Reported measurements

| formula | unit cell, experimental |
|---|---|
| KTaWO6 (Fd-3m) | a = 10.319 Å |
| ZrIr2 (Fd-3m) | a = 7.359 Å, 16.61 Å³ per atom |
| GdCu5 (P6/mmm) | a = 5.01 Å, c = 4.12 Å, 14.93 Å³ per atom |
| Rb5Tl3O (Cmcm, 273 K) | a = 8.718 Å, b = 33.293 Å, c = 9.124 Å, 36.78 Å³ per atom |
| Ca4P2O (I4/mmm) | c = 15.103 Å |
| W18O49 (P2/m) | 13.18 Å³ per atom |
| Ta0.8Fe1.2P (Pnma) | a = 6.087 Å, b = 3.583 Å, c = 6.949 Å |
| HoGa1.12Si0.88 (I41/amd, 120 K) | c = 14.247 Å |
| Tl2SiS3 (P-1) | a = 6.699 Å, b = 6.645 Å, c = 8.38 Å |
| Ce6Mg23Sn (Fm-3m, 298 K) | a = 14.629 Å, 26.09 Å³ per atom |
| Rb6Si2O7 (P21/c) | a = 6.686 Å, b = 9.114 Å, c = 11.211 Å |
| Cr0.9Mo0.1Si2 (P6222, 87% dense) | a = 4.449 Å, c = 6.379 Å |
| Zn0.2753Cd0.7247S (P63mc) | c = 6.593 Å |
| CdCO3 (R-3c) | a = 4.92 Å, c = 16.298 Å, 11.39 Å³ per atom |
| CaTl2O4 (Cmcm) | a = 3.325 Å, b = 11.022 Å, c = 10.479 Å, 13.72 Å³ per atom |
| Ca2MgSi2O7 (P-421m, powder, 293 K) | a = 7.833 Å, c = 5.007 Å |